Table 6. Forbidden gap of some solids
Material	$E_g$ (eV)
SrMg3SiN4	3.9
strontium orthovanadate	3.75